Band gap
- YbNi4P2: 0 eV
- NaYbSe2: 1.9 eV
- LaYbS3: 1.6 eV
- CeYbS3: 1.3 eV
- Yb2O3: 4.9 eV
- YbVO4: 3.79 eV
- CsYbZnS3: 2.61 eV
- K2ZnTe2: 3.0 eV
- Mg0.27Zn0.73O: 3.92 eV
- Na2ZnSe2: 2.9 eV